Some typical values of the energy gap are 1.6 eV for PdS, 0 eV for Pd3Bi2Se2, 0 eV for CaPd2Bi2 and 0 eV for Ta3Pd3Te14.